GdV2BiO8
Band gap: 2.6 eV

potassium trivanadate
Band gap: 1.91 eV

copper(II) orthovanadate (Cu3V2O8)
Band gap: 2.0 eV

potassium vanadium trioxide
Band gap: 3.1 eV

Ga5V2
Band gap: 0 eV

hexavanadium tridecaoxide
Band gap: 0.12 eV

V3Pt
Band gap: 0 eV

barium pyrovanadate
Band gap: 3.09 eV

strontium pyrovanadate (Sr2V2O7)
Band gap: 2.97 eV

nickel orthovanadate
Band gap: 2.29 eV